AgIn5Se8 exhibits a bandgap of approximately 1.1 eV.

For PbVO2(SeO3)F, the bandgap is around 2.69 eV.

FePSe3's bandgap is 1.3 eV.

The bandgap in PdSSe amounts to 0.65 eV.